ErMo6S8 is a metallic conductor, and has no gap.

For cadmium telluromolybdate (CdMoTeO6), Eg = 3.59 eV.

For InMo3Se3, the gap is zero.

Eg(NaEr(MoO4)2) = 3.69 eV.

Silver dimolybdate possesses a gap of approximately 2.63 eV.

Molybdenum has a gap of 0 eV. It is a metal.

Zn2Mo3O8 has a gap of 1.9 eV.

It takes around 1.3 eV to lift an electron across the gap of Mo4Ru2Se8.

Mo4P3 has a gap of 0 eV. It is a metal.

NdMo6Se8 has a gap of 0 eV. It is a metal.